The band gap in Sr2SiS4 amounts to 4.35 eV. Sr3SiO is characterized by a band gap of around 0.84 eV.